Reported measurements

| composition | value [A], lab-measured |
|---|---|
| CoSi (P213): Nearest-neighbour Co-Ge bond length at room temperature with 5% of the Si in CoSi replaced by Ge; absolute length, +/-0.01 A, longer than the 2.33 A Co-Si bond of pure CoSi | 2.39 |
| ZnO (P63mc, polycrystal, 298 K): Cubic lattice constant after the change from wurtzite to rocksalt: the recovered rocksalt phase's own value at 298 K and ambient pressure | 4.2752 |